Laboratory data

[experimental] TiO2 (P21/c, powder): Monoclinic angle beta of baddeleyite-type (P21/c) TiO2 with half of the Ti replaced by Zr, under a pressure of 14.2 GPa at room temperature (not a zero-pressure value): value = 99 degrees
[experimental] CrPS4 (C2/m, nanostructure, 5 layers, 2 K): Approximate tilt of the net magnetic moment of a five-layer CrPS4 sheet away from the sheet normal, towards the a axis (about 10 degrees in the bulk crystal): value = 16 degrees
[experimental] PbS (Fm-3m, nanostructure): Primitive-cell rhombohedral angle of R3m-distorted PbS in 5.0 nm oleate-capped quantum dots (60 degrees in rocksalt; a smaller angle means stretching along [111], attributed to ligand-induced tensile stress): value = 59.5 degrees
[experimental] SiO2 (P41212): Size of the additional tilt of the SiO4 tetrahedra of alpha-cristobalite about the twofold <110> axis through Si when hydrostatic pressure rises from ambient to 1.05 GPa at room temperature: value = 4.5 degrees
[experimental] LaNbO4 (C2/c, powder, I2/c setting): Monoclinic angle beta of undoped LaNbO4 (0% As, the reference for As substitution, which lowers it towards 90 degrees) at room temperature, in the body-centred I2/c setting: value = 94.08 degrees
[experimental] La(MnGe)2 (I4/mmm, powder, 28 K): Angle between each Mn moment and the c axis (cone semi-angle; 0 would be a collinear ferromagnet) in the conical state of LaMn2Ge2 at 28 K: value = 59.1 degrees
[experimental] KTlO (C2/m): Monoclinic angle β of the C2/m cell with all K replaced by Cs (isotypic CsTlO, x = 1), down from 106.3° in KTlO: value = 103.1 degrees
[experimental] MnAu2 (I4/mmm, powder): Turn angle of the Mn moments between neighbouring (001) layers of the spin spiral under 10 kbar of hydrostatic compression, down from 45.8 degrees at ambient pressure: value = 38 degrees
[experimental] Sb2Te (P-3m1, powder): Cell angle beta of Sb2Te-type Sb70Te30 with 5.0 at.% Sn, up from 90 degrees without Sn, as the dopant slightly shears the trigonal cell (refined in C2/m): value = 90.11 degrees
[experimental] Ag2Te (P21/c, powder): Monoclinic angle beta of the P21/c cell under 1.2 GPa of hydrostatic compression: value = 123.79 degrees
[experimental] Y2Si2O7 (C2/m, powder): Monoclinic cell angle of Y2Si2O7 in the gamma form (P21/c, two formula units per cell) instead of the C2/m beta form; the absolute value in the P21/c cell, not a difference: value = 96.032 degrees
[experimental] SiO2 (P43212): Size of the additional tilt of the SiO4 tetrahedra of alpha-cristobalite about their twofold <110> axes when hydrostatic pressure is raised from ambient to 1.05 GPa: value = 4.5 degrees
[experimental] SiO2 (P41212): Decrease of the Si-O-Si angle of alpha-cristobalite from ambient pressure (146.49 degrees) to 1.05 GPa hydrostatic pressure (positive means the angle closes): value = 6 degrees
[experimental] P2Rh (P21/c): Monoclinic angle beta (P21/c cell) with all Rh replaced by Ir, that is in the end member IrP2 (x = 1); it is smaller than the 112.91 degrees measured in pure RhP2 (x = 0): value = 111.57 degrees
[experimental] HfO2 (P21/c, powder): Monoclinic angle beta of HfO2 at 10 GPa and room temperature, down from 99.2 degrees at ambient pressure: value = 98 degrees
[experimental] LiNiO2 (R-3m, powder, 100 K): Interlayer shear angle delta of the Jahn-Teller-distorted C2/m phase of LiNiO2 at 100 K, raised from exactly 90 degrees in undistorted R-3m: value = 90.548 degrees